Table 5. Forbidden gap of some solids
Material	Eg (eV)
yttrium disilicide (YSi₂)	0
silicon diphosphide	2.0
magnesium silicon phosphide (MgSiP₂)	2.03
EuCo₂Si₂	0
dipalladium silicide (Pd₂Si)	0
Y₄Si₃S₁₂	2.5
Cu₂CdSiS₄	2.45
MgPtSi	0
Ba₄SiSb₂Se₁₁	1.43
CeCoSi₃	0